Dy2Mo2O7 exhibits a band gap of 0.17 eV.

The band gap of LaFe0.5Mo0.5O3 is 2.03 eV.